Reported measurements

| compound | melting point [K], lab-measured |
|---|---|
| C6H12 (P21/c) | 131 |
| CaAl2 (Fd-3m) | 1350 |
| Mg2Sn (Fm-3m) | 1040 |
| ZnAl2O4 (Fd-3m) | 2220 |
| AgI (Im-3m) | 830 |
| OsB2 (Pmmn) | 2140 |
| GeTe (Fm-3m) | 997 |
| TaSi2 (P6422) | 2310 |
| LaNiIn (P-62m) | 1060 |
| GaCl3 (C2/m) | 351 |
| NaBi(WO4)2 (I41/a) | 1210 |
| CaI2 (P-3m1) | 1060 |
| GeI4 (Pa-3) | 419 |
| C2H3N (P21/c) | 230 |
| Ba2As2S5 (Pca21, powder) | 961 |
| K2LaBr5 (Pnma) | 875 |
| GaAs (F-43m) | 1510 |
| BaO (Fm-3m) | 2250 |
| CrF5 (Pbcm) | 307 |
| LiBr (Fm-3m) | 825 |
| C8H18 (P-1) | 218 |
| Rh3(PbSe)2 (R-3m, powder) | 1120 |
| Mn2Sb (P4/nmm, polycrystal) | 1170 |
| Sr(NO3)2 (Pa-3) | 891 |
| CdGeP2 (I-42d) | 1070 |
| AgGaS2 (I-42d) | 1270 |
| NbF5 (C2/m) | 352 |
| YFe3 (R-3m) | 1610 |
| NiSi (Pnma) | 1270 |
| PbTe (Fm-3m) | 1200 |
| Se (P3221) | 494 |
| CeTl (Pm-3m) | 1480 |